Pb3Se2Br2 possesses a band gap of about 1.48 eV. Hg3AsS4Br is known to have a band gap of about 2.43 eV.